[measured] LuCrO3 (Pnma, by AC magnetic susceptibility, on a polycrystal): Néel temperature = 113 K
[measured] PrRh2Si2 (I4/mmm, by specific heat, on a single crystal): Néel temperature = 68 K
[measured] LaCrO3 (Pnma, roughly, from the magnetisation, on a polycrystal): Néel temperature = 290 K
[measured] ErGaPt (Pnma, by magnetic susceptibility): Néel temperature = 3.2 K
[measured] ErIr2Si2 (I4/mmm): Néel temperature = 10 K
[measured] CoRh2S4 (Fd-3m, of the Co moments, for Co): Néel temperature = 418 K
[measured] Sr2CuWO6 (I4/m, by muon spin rotation, on a polycrystal): Néel temperature = 24 K
[measured] GePrRu (P4/nmm, of the Pr moments, by susceptibility and neutron diffraction, for Pr): Néel temperature = 62 K
[measured] GdGa2 (P6/mmm): Néel temperature = 24 K
[measured] CrPSe3 (C2/m, roughly, from the magnetic susceptibility, on a polycrystal): Néel temperature = 126 K
[measured] Tb2Ni2Sn (Immm, roughly, of the Tb moments, from magnetisation against temperature, on a polycrystal, for Tb): Néel temperature = 66 K
[measured] LiYbO2 (I41/amd, the onset of partly disordered order, from the heat capacity, on a polycrystal): Néel temperature = 1.1 K
[measured] TiFeO3 (R-3): Néel temperature = 58 K
[measured] La3OsO7 (Cmcm, by magnetisation, on a polycrystal): Néel temperature = 45 K
[measured] AlAuCe (Pnma, roughly, by magnetic susceptibility and resistivity): Néel temperature = 3.8 K
[measured] LaFeAsO (P4/nmm, in the orthorhombic low-temperature phase, by neutron diffraction, on a single crystal): Néel temperature = 140 K